CdTeO3
Bandgap: 3.9 eV

K2Cd2Te3
Bandgap: 1.93 eV

CsAgCdS2
Bandgap: 2.42 eV

Ce
Bandgap: 0 eV

Ce2SiS5
Bandgap: 2.34 eV

CeNi2Si2
Bandgap: 0 eV

CeRh3C
Bandgap: 0 eV

CeRh2Si2
Bandgap: 0 eV

CeO2
Bandgap: 3.2 eV

CePd2Ga
Bandgap: 0 eV